Some typical values of the band gap are 1.9 eV for magnesium heptaboride, 0.78 eV for magnesium silicide (Mg₂Si), 5.68 eV for magnesium metagermanate (MgGeO₃), 2.5 eV for MgYb₂S₄, 0 eV for CeMg₂Cu₉ and 3.2 eV for Cu₂MgSiS₄.